InOOH is known to have a band gap of around 3.7 eV. Take the band gap of C4H4N6O5 to be about 2.45 eV. Take the band gap of AgInO2 to be approximately 1.92 eV. SnI2(O3F)2's band gap is around 4.08 eV. CdTiO3 is a semiconductor. Its band gap is about 2.8 eV. PdRhO2 is metallic, so its band gap is 0 eV. Sr2TiO3F2 is a wide-gap material. Its band gap is about 3.36 eV. Sr2Ni0.4Zn0.6TeO6 has a 3.86 eV band gap. The band gap of NiAg2O2 is 0 eV, as it is metallic. Gd2TiZnO6 has a 3.8 eV band gap.